For Ti0.9688V0.0312O2, Eg = 3.22 eV. Nb0.1Ti0.9 is metallic, so its energy gap is 0 eV. The energy gap of GeIrTi is 0 eV, as it is metallic. Ti0.875V0.125O2 is a semiconductor whose energy gap is 2.59 eV. The conduction band of Ti3N4 lies about 0.93 eV above its valence band. ThPt2B2C is a metal (Eg = 0 eV). What is the energy gap of ThAsSe? It has none, as it is a metal. With an energy gap of 1.65 eV, ThSeO is a semiconductor. For ThIr, the energy gap is zero. Pb3Th is a metal, with no energy gap.